Pr2TeO2
Band gap: 2.6 eV

tetrapotassium hexaniobate
Band gap: 3.3 eV

zinc antimonate (ZnSb2O6)
Band gap: 3.38 eV

gadolinium aluminum borate
Band gap: 7.08 eV

ScCuCa0.05O2
Band gap: 3.93 eV

Te2V2O9
Band gap: 2.0 eV

strontium aluminate
Band gap: 6.5 eV

cerium scandate
Band gap: 2.91 eV

BaFe2(PO4)2
Band gap: 1.5 eV

CCOC (Ca2CuO2Cl2)
Band gap: 2.04 eV